Band-gap energy
- TlPb2Br0.5I4.5: 2.39 eV
- Pb₂Pd: 0 eV
- plumbous bromide (PbBr₂): 4.23 eV
- CsPbBr2.7Cl0.3: 2.36 eV
- Li₂PbGeS₄: 2.41 eV
- Sr1.3Pb0.7GeSe4: 1.65 eV
- Pb₃Ca: 0 eV
- lead(II) selenide (PbSe): 0.27 eV
- calcium orthoplumbate: 2.94 eV
- potassium lead chloride: 4.79 eV